The forbidden gap of sodium tetrathiophosphate is about 4.05 eV. The valence and conduction bands of Rb₄Pb(PSe₄)₂ are separated by around 2.22 eV. Take the forbidden gap of BaSn(PO₄)₂ to be about 3.65 eV. For FeSi₄P₄, the forbidden gap is approximately 1.18 eV.